Laboratory data

compound	linear thermal expansion coefficient (experimental) [10⁻⁶/K]
MgSO4 (Cmcm, powder, 300 K)	12.5
Zn2GeO4 (R-3, 300 to 475 K)	0.847
TiO2 (I41/amd, in the basal plane, at 298 K, by synchrotron x-ray diffraction, on a powder)	4.47
Mg3.49Y0.01Sb2 (P-3m1, 303 to 724 K)	22.6
InN (P63mc, along c, 300 K)	2.751
Cu6Sn5 (C2/c, polycrystal, 293 K)	16.3
Cu2PHO5 (Pnnm, along b, 298 to 748 K)	12.1
Sc (P63/mmc, polycrystal, 295 K)	10.2
ThC (Fm-3m, 295 to 1173 K)	6.53
Al0.77Sc0.23N (P63mc, in the basal plane, 298 to 673 K)	4.95
Ag2F (P-3m1, powder, in the basal plane, 295 K)	28
BN (P63/mmc, powder, hexagonal layered (h-BN), along c, 295 to 1263 K)	34